For MnTa3S6, the forbidden gap is zero.

MnCdTe2 is characterized by a forbidden gap of 2.1 eV.

The forbidden gap is 3.6 eV in MnO, against 0.26 eV in MnO2 (β).

MnCu2GeSe4 possesses a forbidden gap of 1.48 eV.

For Ca0.95Mn0.05MoO4, the forbidden gap is 3.76 eV.